Experimental results

| composition | Vickers hardness [GPa], experimental |
|---|---|
| Pt0.987Ge0.013 (Fm-3m, load 9.81 N) | 1.23 |
| GaN (P63mc, 295 K) | 12 |
| Ag3AsS3 (R3c, load 0.196 N) | 1.4 |
| Tl9.8Sm0.2Te6 (I4/mcm, load 0.196 N) | 1.13 |
| Mn0.92Fe0.08TiO3 (R-3, load 0.98 N) | 5.99 |
| ZrN (Fm-3m) | 15.8 |
| B3Os2 (P63/mmc) | 14.7 |
| V17Ge31 (P-4n2, polycrystal) | 7 |